Cs5P5Se12 is known to have an energy gap of about 2.17 eV. What is the energy gap of Cr2B? It has none, as it is a metal. FeCr2O4's energy gap is 2.5 eV. Another example is CrPS4 (C2), with an energy gap of 2.0 eV. For CrSi2, the energy gap is 0.35 eV. Take the energy gap of CrVO4 to be approximately 2.6 eV. E_g(HgCr2Se4) = 0.84 eV. Cr3C2 is a metallic conductor, and has no energy gap. LaCrSb3 is a metallic conductor, and has no energy gap. LaCrGe3 has no energy gap: it is a metal.